What is the forbidden gap of YPd2B2C? It has none, as it is a metal.

What is the forbidden gap of Y2C? It has none, as it is a metal.

For YNbO4, the forbidden gap is about 4.4 eV.

Pt3Y7 is metallic, so its forbidden gap is 0 eV.

Y3Al5O12 is an insulator with a forbidden gap of about 6.5 eV.

YRu4P12 is a metal (E_g = 0 eV).

KY(WO4)2 is a wide-gap material whose forbidden gap is approximately 4.3 eV.

The forbidden gap in YPdBi amounts to approximately 0.1 eV.

Ir3Si5Y2 is a metallic conductor, and has no forbidden gap.

For Y3Ir, the forbidden gap is zero.